The forbidden gap of Li3CaMnN3 (1.19 eV) is narrower than that of lithium manganate (LiMn2O4) (1.2 eV).

Manganese silicon nitride (MnSiN2) ($E_g$ = 3.5 eV) is a wide-gap material.

Manganese germanium nitride has a forbidden gap of 2.5 eV.

Mn2Al3 is a metal ($E_g$ = 0 eV).

For magnesium oxide (MgO), $E_g$ = 7.8 eV.